Cr is a metal, with no band gap.

CrSbSe₃ is known to have a band gap of 0.7 eV.

Consider NdCrO₃, which has a band gap of 3.1 eV.

Cr₂AlC has a band gap of 0 eV. It is a metal.